Sr2InO3CuS has a bandgap of about 2.29 eV.

Take the bandgap of tristrontium aluminate to be 6.3 eV.

SrPd2P2 is a metallic conductor, and has no bandgap.

The bandgap of SrPt2 is 0 eV, as it is metallic.